| Crystal | Band gap (eV) |
|---|---|
| K2TeI6 | 1.38 |
| Cd0.277Hg0.723Te | 0.2 |
| Ba3GeTeS4 | 2.5 |
| YCuTe2 | 0.6 |
| Nb3Te | 0 |
| Pr2TeO2 | 2.6 |
| Ga2Te3 | 1.1 |
| CdTe | 1.48 |
| Sr2ZnTeO6 | 4.14 |
| Ge3Bi2Te6 | 0.24 |